Reported measurements

- ZrSe3 (P21/m): Shift of the A exciton (lowest direct transition, near 1.75 eV, not the indirect gap) per 1% uniaxial tensile strain along the b axis [010], in a 14.5 nm flake; positive is a blueshift: value (experimental) 75.7 meV/%